Measured properties

- La3NbO7 (Cmcm, polycrystal): unit cell (experimental) a = 11.18 Å, b = 7.64 Å, c = 7.76 Å
- Mg0.985Fe0.015B2 (P6/mmm, 295 K): unit cell (experimental) a = 3.08 Å, c = 3.52 Å
- Li3As (P63/mmc, powder, 293 K): unit cell (experimental) a = 4.38 Å
- Dy2FeAl4Ge2 (I4/mmm, polycrystal): unit cell (experimental) a = 4.13 Å